Ba2ZrTiO6
Band gap: 3.3 eV

EuZrS3
Band gap: 1.09 eV

LaZrO2N
Band gap: 2.8 eV

ZrNb6
Band gap: 0 eV